The gap of La2TiZnO6 is about 3.9 eV.

ZrCo2Zn20 has no gap: it is a metal.

Another example is ZnEuGeS4, with a gap of 2.26 eV.

ZnDy2S4 is a wide-gap material. Its gap is 3.1 eV.

Going from ZnBi2O6 to ZnGeGaN3, the gap rises from 1.8 eV to 3.03 eV.

Zn0.97Cd0.03Se is a semiconductor whose gap is 2.66 eV.

For ZnGa6Pb5S15, the gap is approximately 2.32 eV.

The accepted value for the gap of Cu2Ga2.4ZnS5.6 is around 2.3 eV.

IrZn2 is a metallic conductor, and has no gap.